Take the band gap of V₂O₃ to be around 0.6 eV.

The accepted value for the band gap of SrNb₂V₂O₁₁ is approximately 2.01 eV.

The accepted value for the band gap of Mn₂V₂O₇ is around 1.75 eV.

Sr₃V₂O₈ is a wide-gap material with a band gap of about 3.75 eV.

TlV₆S₈ is a metal, with no band gap.

V₂GeN is a metal (Eg = 0 eV).

What is the band gap of HfV₂? It has none, as it is a metal.

VAl₃ has a band gap of 0 eV. It is a metal.

V₄O₇ has a band gap of 0.15 eV.

V₃Ni is a metallic conductor, and has no band gap.